La3Pd4Si4 is metallic, so its band gap is 0 eV. YPd3 has a band gap of 0 eV. It is a metal. La7Pd3 has a band gap of 0 eV. It is a metal. BaPd(SeO3)2 is known to have a band gap of around 2.15 eV. Cu3Pd is a metal (E_g = 0 eV). The valence and conduction bands of Cs2PdBr6 are separated by approximately 1.6 eV.